What is the band gap of HfS1.6Se0.4? It is approximately 1.73 eV.

The valence and conduction bands of BaHf0.331Zr0.669S3 are separated by about 1.88 eV.

How wide is the band gap in hafnium(IV) sulfide? It's around 1.96 eV.

The valence and conduction bands of HfS1.66Se0.34 are separated by 1.73 eV.

What is the band gap of Pd₂HfIn? It has none, as it is a metal.

For SmHfO₂N, $E_g$ = 2.85 eV.